K₂EuSiSe₅ ($E_g$ = 2.0 eV) is a semiconductor. It takes around 1.8 eV to lift an electron across the band gap of K₇NbAs₄. Dipotassium tetrabromopalladate is a semiconductor. Its band gap is 1.82 eV. The band gap in KBi₃S₅ amounts to 1.26 eV.